compound & method & value [at.% Ir] \\
\hline
B2W (P63/mmc, polycrystal): Equilibrium solubility of Ir in WB2 (12-atom WB2-type cell) at 1100 °C, in % of all atoms, reported to 0.1 at.%. None is detected: the Ir goes instead into a separate ReB2-type (W,Ir)B2 phase with 12.7 at.% Ir & experiment & 0 \\